Values from experiment

- V0.9Cr0.1S1.5 (C2/m, 5 K): saturation moment per atom (measured) 0.0136 μB
- MnCo2Ge (Fm-3m, polycrystal, 5 K): saturation moment per atom (measured) 1.272 μB
- GdNi2.85Fe0.15 (R-3m, 2 K): saturation moment per atom (measured) 1.595 μB
- Co2MnSn (Fm-3m, polycrystal, 4.2 K): saturation moment per atom (measured) 1.225 μB
- GdScGe (I4/mmm): saturation moment per atom (measured) 2.333 μB
- BiMnO3 (C2/c, ceramic, monoclinic perovskite, 5 K): saturation moment per atom (measured) 0.78 μB
- Fe0.81Mn0.19Al0.5B (Cmmm, 2 K): saturation moment per atom (measured) 0.448 μB
- Co2FeGe (Fm-3m, full-Heusler): saturation moment per atom (measured) 1.425 μB
- Mn2CoIn (F-43m, polycrystal, 5 K): saturation moment per atom (measured) 0.475 μB
- MnBi (P63/mmc, 5 K): saturation moment per atom (measured) 2.05 μB
- Mn0.4Fe0.6B (Pnma): saturation moment per atom (measured) 0.6588 μB
- Fe0.4Ni0.6 (Fm-3m): saturation moment per atom (measured) 1.5 μB